Some typical values of the band gap are 4.24 eV for C16H22Cl6F2N2Sn, 0 eV for tungsten semicarbide, 0 eV for scandium monocarbide and 0 eV for MoWC2.